Values from experiment

Measurements on H13C6N2Cl (Cmc21, 295 K) yield a unit cell of a = 7.368 Å, b = 10.076 Å, c = 10.227 Å, 8.63 Å³ per atom. Measurements on In2Bi4Pb4S13 (Pbam) yield a unit cell of a = 21.344 Å, b = 26.494 Å, c = 4.002 Å, 24.60 Å³ per atom.